Cu2GeSe3
Gap: 0.78 eV

Hf2Ge
Gap: 0 eV

PtGe2
Gap: 0 eV

GeAs
Gap: 0.8 eV

CuLa3GeS7
Gap: 2.57 eV

BeGeN2
Gap: 4.9 eV

Pb0.6Ge0.4Se
Gap: 0.4 eV

Cu2ZnGeS4 (orthorhombic)
Gap: 2.1 eV

Mo3Ge
Gap: 0 eV

Cu2ZnGeSe4
Gap: 1.63 eV